AgTe3 has a bandgap of 0 eV. It is a metal.

Ce(AgGe)2 has no bandgap: it is a metal.